The energy gap is 1.81 eV for Cs2Sn0.25Ti0.75Br6, 2.55 eV for CsAgPSe3, 4.2 eV for cesium lithium molybdate and 1.63 eV for Cs2Hg6S7.